Gap
- RhSn2: 0 eV
- KGaSnS4: 2.1 eV
- Cu3LiSn2O6: 2.2 eV
- Cs6Sn2Se4(PSe5)2: 2.09 eV
- stannic iodate (Sn(IO3)4): 3.96 eV
- Cs2SnCl5.77Br0.23: 4.63 eV
- copper manganese tin selenide (Cu2MnSnSe4): 0.88 eV
- ScPd2Sn: 0 eV
- Sr2ZnSn2OS6: 3.52 eV
- Cs2SnCl5.6Br0.4: 3.87 eV